| Material | $E_g$ (eV) |
|---|---|
| KEuGeS4 | 1.71 |
| K2Pb3C3O9F2 | 4.32 |